Take the band gap of BaSiN₂ to be 4.1 eV.

It takes approximately 4.9 eV to lift an electron across the band gap of BeGeN₂.

For NbN0.8, the band gap is zero.

The accepted value for the band gap of C₁₆H₂₄Cl₄CuN₂ is 2.53 eV.